Some typical values of the band-gap energy are 2.16 eV for K2Sn2S8, 1.87 eV for CuGaS0.5Se1.5, 1.52 eV for CuHgSCl, 3.84 eV for CsDyZnS3, 1.2 eV for Tl2S, 3.5 eV for CuAlS2, 1.6 eV for LaErS3, 2.3 eV for SnP2S6, 0 eV for NdMo6S8 and 3.25 eV for Na2ZnGe2S6.